Laboratory data

composition, source, bulk modulus [GPa]
"ZrCo (Pm-3m, polycrystal, 296 K)", measured, 140
"ZnAl2O4 (Fd-3m, powder, normal spinel)", measured, 201.7